The conduction band of Zn2In2O5 lies 2.9 eV above its valence band. The bandgap of Zn0.05Cd0.95S is approximately 2.48 eV. What is the bandgap of Zn0.51Mn0.49Ga2Se4? It is 2.38 eV. Take the bandgap of zinc(II) selenide to be 2.7 eV. For CsYbZnS3, Eg = 2.61 eV. The bandgap of MnZn(GeN2)2 is 2.6 eV.